Measured properties

In the laboratory, LuSiIr (Pnma) shows a unit cell of a = 6.64 Å, b = 4.129 Å, c = 7.426 Å, 16.97 Å³ per atom.
In the laboratory, NbCoB (P-62m, powder) shows a unit cell of a = 5.953 Å, c = 3.248 Å.
According to lab measurements, Hf2Au (I4/mmm) has a unit cell of a = 3.231 Å, c = 11.606 Å, 20.19 Å³ per atom.
In the laboratory, C3H6PO4N2S (P21/c, 150 K) shows a unit cell of 10.29 Å³ per atom.
According to lab measurements, H5C5BrNCl (P-1, 295 K) has a unit cell of 12.59 Å³ per atom.
According to lab measurements, ScBRh3 (Pm-3m) has a unit cell of a = 4.078 Å, 13.56 Å³ per atom.
In the laboratory, H6C6SO2 (P21/c, 100 K) shows a unit cell of 10.35 Å³ per atom.
In the laboratory, Ca3SiO (Imma, 295 K) shows a unit cell of a = 6.668 Å, b = 9.43 Å, c = 6.668 Å.
According to lab measurements, Zr9Pd11 (I4/m) has a unit cell of a = 10.31 Å, c = 6.94 Å.
In the laboratory, C6H9O4N5 (P-1, 298 K) shows a unit cell of 9.39 Å³ per atom.
In the laboratory, NaYbS2 (R-3m, rhombohedral alpha-NaFeO2 delafossite, hexagonal setting) shows a unit cell of a = 3.895 Å, c = 19.831 Å.
According to lab measurements, KH4C3N3O4 (C2/m, 150 K) has a unit cell of 10.49 Å³ per atom.
According to lab measurements, FeS2O9 (P-1) has a unit cell of 12.97 Å³ per atom.
In the laboratory, Ga1.85Mn0.23S3 (P61) shows a unit cell of a = 6.397 Å, c = 18.027 Å.
According to lab measurements, FeWN2 (P63/mmc, film) has a unit cell of a = 2.863 Å, c = 10.913 Å.
In the laboratory, EuMg2 (P63/mmc) shows a unit cell of a = 6.4 Å, c = 10.35 Å, 30.59 Å³ per atom.
According to lab measurements, HoCrO4 (I41/a) has a unit cell of a = 5.002 Å, c = 11.266 Å, 11.74 Å³ per atom.
According to lab measurements, RbGeB3O7 (Pna21, 293 K) has a unit cell of a = 9.352 Å, b = 9.457 Å, c = 6.962 Å, 12.83 Å³ per atom.
In the laboratory, Mn3Si2Te6 (P-31c, powder, trigonal, 300 K) shows a unit cell of a = 7.035 Å, c = 14.243 Å.
According to lab measurements, Ni0.096Au0.904 (Fm-3m, nanostructure) has a unit cell of a = 4.03 Å.
In the laboratory, Be2SiO4 (R-3, 298 K) shows a unit cell of a = 12.438 Å, c = 8.231 Å, 8.75 Å³ per atom.
In the laboratory, ThZn2 (P6/mmm) shows a unit cell of a = 4.497 Å, c = 3.718 Å.
According to lab measurements, YCo3B2 (P6/mmm) has a unit cell of a = 5.051 Å, c = 3.035 Å, 11.18 Å³ per atom.
In the laboratory, Bi3Ru3O11 (Pn-3) shows a unit cell of a = 9.302 Å, 11.84 Å³ per atom.
According to lab measurements, C2H9N4O4P (Cc, 293 K) has a unit cell of a = 6.698 Å, b = 6.834 Å, c = 16.344 Å.
In the laboratory, PrRh6Ge4 (P-6m2) shows a unit cell of c = 3.846 Å.
According to lab measurements, SiOs (P213) has a unit cell of a = 4.731 Å.
According to lab measurements, Nb3Rh0.9Au0.1 (Pm-3n) has a unit cell of a = 5.141 Å.
In the laboratory, SrSc2S4 (Pnma) shows a unit cell of a = 11.635 Å, b = 3.78 Å, c = 13.652 Å, 21.44 Å³ per atom.
In the laboratory, Fe2CuAl (F-43m, polycrystal, 295 K) shows a unit cell of a = 5.83 Å.
According to lab measurements, LuPtBi (F-43m, half-Heusler (MgAgAs type)) has a unit cell of a = 6.58 Å.
In the laboratory, La0.85Y0.15H3 (Fm-3m) shows a unit cell of a = 5.593 Å.